formula, source, value [Zn fraction x on the Ni site]
"MnNiSb (F-43m): Zn fraction x in ZnxNi1-xMnSb below which replacing Ni by Zn leaves the measured magnetization almost unchanged from that of NiMnSb; above this fraction the magnetization falls linearly with x (a composition limit, not a moment; measuring temperature not given in the abstract)", measured, 0.6